Cu is a metallic conductor, and has no bandgap. Cu₂EuGeS₄ has a 2.32 eV bandgap.